- Be (P63/mmc, powder, hcp, 300 K): bulk modulus (measured) 115 GPa
- Tm (P63/mmc): bulk modulus (measured) 44.5 GPa
- CrSi2 (P6222): bulk modulus (measured) 172 GPa
- KBrO3 (R3m, powder): bulk modulus (measured) 18.8 GPa
- Ba2YTaO6 (Fm-3m, powder): bulk modulus (measured) 157 GPa
- CaSnO3 (Pnma): bulk modulus (measured) 162.6 GPa
- NbAs (I41md, tetragonal): bulk modulus (measured) 180 GPa
- Ti2O3 (R-3c, powder): bulk modulus (measured) 206 GPa
- CaTiF6 (Fm-3m, powder, 295 K): bulk modulus (measured) 29 GPa
- Nb0.69Mo0.31 (Im-3m, 298 K): bulk modulus (measured) 194.5 GPa
- ZnSiO3 (C2/c): bulk modulus (measured) 73.9 GPa
- VBiO3 (Pm-3m, powder): bulk modulus (measured) 165 GPa
- Mn4Nb2O9 (P-3c1, powder): bulk modulus (measured) 145.9 GPa
- TiBe12 (I4/mmm): bulk modulus (measured) 117 GPa
- Zr2.025Ni2Sn0.975 (P42/mnm, 99.1% dense, 295 K): bulk modulus (measured) 147 GPa
- MgCO3 (R-3c, calcite-type rhombohedral): bulk modulus (measured) 111 GPa
- Mn3Al2(SiO4)3 (Ia-3d): bulk modulus (measured) 178.8 GPa
- UN (Fm-3m): bulk modulus (measured) 206 GPa
- CePt3B (P4mm, powder): bulk modulus (measured) 155 GPa
- C22H14 (P-1, powder): bulk modulus (measured) 9.6 GPa
- Al0.5Ga0.5PO4 (C2221): bulk modulus (measured) 19 GPa
- Ta2AlC (P63/mmc, by compression in a diamond-anvil cell): bulk modulus (measured) 251 GPa
- ZrB12 (Fm-3m): bulk modulus (measured) 234 GPa
- SrCO3 (Pnma, powder): bulk modulus (measured) 62 GPa
- Nd (P63/mmc, 4-layer polytype): bulk modulus (measured) 31.8 GPa
- Fe3S (I-4, powder, 295 K): bulk modulus (measured) 150 GPa
- Sn0.8Ge0.2Te (Fm-3m): bulk modulus (measured) 36.89 GPa
- MoTe2 (P63/mmc, by x-ray diffraction under pressure, on a powder): bulk modulus (measured) 39.4 GPa
- Cu2ZnSnS4 (I-4, powder, ordered kesterite, 300 K): bulk modulus (measured) 74 GPa
- Hf (P63/mmc, hcp (alpha), 300 K): bulk modulus (measured) 116.7 GPa
- FeSb2O4 (P42/mbc, powder, 298 K): bulk modulus (measured) 49 GPa
- BiClO (P4/nmm, nanostructure): bulk modulus (measured) 54 GPa